Take the band gap of ZnLu2S4 to be approximately 3.7 eV. The band gap of LuB12 is 0 eV, as it is metallic. The band gap in LuMnO3 amounts to 1.1 eV. The band gap of LuRh4B4 is 0 eV, as it is metallic. It takes about 1.26 eV to lift an electron across the band gap of La3LuSe6. Al2Lu is a metallic conductor, and has no band gap. Going from LuN to Lu0.5Yb0.5VO4, the band gap rises from 1.6 eV to 3.66 eV. The band gap of Lu2C3 is 0 eV, as it is metallic. Lu3Ga5O12 is characterized by a band gap of 5.53 eV.